It takes 2.42 eV to lift an electron across the forbidden gap of CoTeO4. With a forbidden gap of 0.08 eV, Ag2SnTe3 is a narrow-gap material. Pr2TeO2 has a forbidden gap of 2.6 eV. LiCu3TiTe4 has a 1.34 eV forbidden gap. The forbidden gap of AgGaTe2 is around 1.32 eV. Tl2GeTe5 is a narrow-gap material. Its forbidden gap is 0.17 eV. $E_g$(Cd0.97Be0.03Te) = 1.61 eV. CdTeO3 exhibits a forbidden gap of about 3.9 eV. AgTe4Au is a metal ($E_g$ = 0 eV). The forbidden gap in Ga2Se0.6Te2.4 amounts to around 1.2 eV.